Reported measurements

formula, source, value [meV/MPa]
"InSb (F-43m): Hydrostatic pressure coefficient dEg/dP of the direct band gap of zinc-blende InSb, up to 1 GPa (positive: the gap widens under compression); uncertainty 0.004 meV/MPa", measured, 0.14